Ir2Y3 has no band gap: it is a metal. IrTi is a metal ($E_g$ = 0 eV). IrAsSb has a 0.4 eV band gap. GeIrTi is a metal, with no band gap. For Ir2Y, the band gap is zero. IrSn2 has a band gap of 0 eV. It is a metal. For Eu2Ga3Ir, the band gap is zero. For UIr3, the band gap is zero. The band gap of IrOsY is 0 eV, as it is metallic. Ir3Lu is a metal, with no band gap.